KMnCuTe2
Band gap: 0.95 eV

Cu3TbS3
Band gap: 1.62 eV

CuI
Band gap: 3.0 eV

La5Cu6O4S7
Band gap: 2.0 eV

Sr2CuO3
Band gap: 1.5 eV

UCu2Si2
Band gap: 0 eV

CuBi(PSe3)2
Band gap: 1.2 eV

Cu6Ge6O18
Band gap: 3.47 eV

Cu3YTe3
Band gap: 0.72 eV

CuAlBr4
Band gap: 4.39 eV